Laboratory data

According to lab measurements, NaAlSi3O8 (P-1, at 300 K) has a thermal conductivity of 2.35 W/(m K).

In the laboratory, SnTe0.9Se0.1 (Fm-3m, subtracted, 295 K) shows a thermal conductivity of 1.43 W/(m K).

According to lab measurements, Cr2O3 (R-3c, 300 K) has a thermal conductivity of 16 W/(m K).

In the laboratory, KLu(WO4)2 (C2/c, along a, 300 K) shows a thermal conductivity of 3.06 W/(m K).